Table 2. Band-gap energy of some solids
Material	Eg (eV)
FeGa2.466Al0.534	0.35
Al2Sc	0
Zr2Al	0
Al0.4Ga0.6Sb	1.16
Gd3Ga3Al2O12	5.96
ZnAl2Se4	3.5
Al8Fe4Np	0
TiAl	0
Cu3Al2	0
BaCo2Al9	0